Laboratory data

formula & method & unit cell \\
\hline
LuAsO4 (I41/amd) & experiment & a = 6.95 Å, c = 6.23 Å, 12.5 Å³ per atom \\
Cs2V4O9 (P42/m) & experiment & a = 5.73 Å, c = 15.05 Å \\
Ta3B4 (Immm) & experiment & b = 3.29 Å \\
Sb2S3 (Pnma) & experiment & a = 11.33 Å, b = 3.83 Å, c = 11.25 Å, 24.4 Å³ per atom \\
C6H10N3O (P-1, 101 K) & experiment & 8.5 Å³ per atom \\
LaAsS (Pnma, powder) & experiment & a = 5.71 Å, b = 5.69 Å, c = 17.55 Å \\
Bi2Te2Se (R-3m) & experiment & a = 4.28 Å, c = 29.67 Å \\
VO2 (P42/mnm, film, 300 nm) & experiment & a = 4.56 Å \\
VPO5 (Pnma) & experiment & a = 7.77 Å, b = 6.14 Å, c = 6.96 Å, 11.9 Å³ per atom \\
GaAsO4 (C2221, powder) & experiment & a = 7.06 Å, b = 7.09 Å, c = 7.1 Å \\
NbRhGa (P63/mmc, powder) & experiment & a = 4.44 Å, c = 5.31 Å \\
ErB2Ir3 (C2/m) & experiment & 13.1 Å³ per atom \\
Sr2TiO4 (I4/mmm, powder) & experiment & a = 3.88 Å, c = 12.59 Å \\
C6H14F4S2Sn (P21/c, 120 K) & experiment & a = 11.09 Å \\
CaVAgO4 (Pnma) & experiment & a = 7.03 Å, b = 5.87 Å, c = 9.39 Å, 13.8 Å³ per atom \\
YTl5Cu2N12O24 (Pn-3) & experiment & a = 10.7 Å, 13.9 Å³ per atom \\